Take the band gap of BaMn2As2 to be 0.86 eV. Mn2P is a metallic conductor, and has no band gap.